Ca₃Mn₂O₇
Band-gap energy: 1.29 eV

iron(III) niobate (FeNbO₄)
Band-gap energy: 2.05 eV

vanadium dioxide
Band-gap energy: 0.65 eV

Lu0.5Yb0.5VO4
Band-gap energy: 3.66 eV

Ba₂La₂Zn(WO₆)₂
Band-gap energy: 3.75 eV

Li₂HfTeO₆
Band-gap energy: 3.98 eV